Table 8. Band-gap energy of some solids
Material	$E_g$ (eV)
BaAl₂B₂O₇	6.19
La₂Co₂Se₂O₃	1.4
Bi₃O₄Cl	2.8
CsGeB₃O₇	5.76
CaFeOS	1.43
Bi(BO₂)₃	4.55